Table 3. Band gap of some solids
Material	Eg (eV)
calcium ruthenium trioxide	0
calcium plumbate	2.94
Ca₂Si₅N₈	4.96
dodecacalcium hepta-aluminate (Ca₁₂Al₁₄O₃₃)	7.0
Ca₅MnPb₃	0
dicalcium plumbide (Ca₂Pb)	0.46
tricalcium tungstate	3.6
CaAs₃	0.17
calcium chloride (CaCl₂)	10.5
calcium lanthanum sulfide (CaLa₂S₄)	2.7